[measured] Fe(SbS2)2 (Pnma, 295 K): bulk modulus = 37.2 GPa
[measured] CeSb (Fm-3m, powder): bulk modulus = 71.5 GPa
[measured] BaIF (P4/nmm, powder): bulk modulus = 36 GPa
[measured] Ba (Im-3m): bulk modulus = 9.3 GPa
[measured] B50N2 (P-4n2, powder, tetragonal, alpha-tetragonal boron type, 300 K): bulk modulus = 167 GPa
[measured] Ru (P63/mmc, 295 K): bulk modulus = 314 GPa
[measured] CaCO3 (R-3c, 295 K): bulk modulus = 73.3 GPa
[measured] Mo3Sb7 (Im-3m, 300 K): bulk modulus = 117 GPa